| Compound | $E_g$ (eV) |
|---|---|
| Pb₂GeSe₄ | 1.42 |
| AlGe₂ | 0 |
| BaGe₃ | 0 |
| Mg2Ge0.4Si0.6 | 0.75 |
| NdAl₄Ge₂Au | 0 |
| Na₈Pb₂(Ge₂S₆)₂ | 2.43 |